Ga4SnS7 (E_g = 3.1 eV) is a wide-gap material.

NbSn2 has a band gap of 0 eV. It is a metal.

How wide is the band gap in Cs2SnS14? It's 2.44 eV.

EuCu2SnSe4 (E_g = 1.55 eV) is a semiconductor.

NbNi2Sn has no band gap: it is a metal.

The accepted value for the band gap of HfNiSn is 0.49 eV.

With a band gap of 2.35 eV, BaSn2S5 is a semiconductor.

E_g(Na2SrSnS4) = 3.12 eV.

U3Ni3Sn4 has a band gap of 0 eV. It is a metal.

Consider K2SnAs2S6, which has a band gap of around 1.89 eV.